| Compound | Eg (eV) |
|---|---|
| CuBi(PSe3)2 | 1.2 |
| SnS1.74Se0.26 | 1.92 |